Table 8. Energy gap of some solids
Material	E_g (eV)
Na6ZnS4	3.47
ZrCo2Zn20	0
Cu2.03Zn1.04Ge0.66Si0.31Se4	1.47
ZnO	3.35
ZnAg	0
Li2ZnGeS4	4.07
Mn0.55Zn0.45GeN2	2.6
ZnCN2	4.32
RbZn4As3	0.58
CuZn	0